GaFeO3 is a semiconductor. Its band gap is around 2.7 eV. Iron tetraboride (FeB4) is metallic, so its band gap is 0 eV. HoFe0.5Cr0.5O3 has a band gap of about 1.94 eV. Tantalum dioxyfluoride exhibits a band gap of around 4.1 eV. Consider C16H22Br6F2N2Sn, which has a band gap of about 2.58 eV. For LaFS0.51Se0.49, E_g = 2.35 eV.